The gap of ZrNb₆ is 0 eV, as it is metallic. Another example is KZrCuSe₃, with a gap of around 0.9 eV. The accepted value for the gap of Zr₃N₄ (I-43d) is 1.6 eV. What is the gap of BaZr0.999Bi0.001O3? It is about 4.9 eV. BaHf0.331Zr0.669S3 is a semiconductor with a gap of around 1.88 eV. Cu2ZnSn0.3Ge0.7S4 exhibits a gap of 1.98 eV.